| Material | E_g (eV) |
|---|---|
| ZnFe4CoO8 | 1.31 |
| Zn4B6O12Se | 4.42 |
| K2Zn3S4 | 3.7 |
| trizinc diarsenide | 0.93 |
| ZnLu2S4 | 3.7 |
| ZnSe0.91Te0.09 | 2.42 |